The gap in K6Sb12O18(SbS3)2 amounts to approximately 2.25 eV.

With a gap of around 1.04 eV, K2Cu2Sn2Se6 is a semiconductor.

K4GeSe4 and KCa2Nb3O10 have gaps of 2.46 and 3.5 eV, respectively.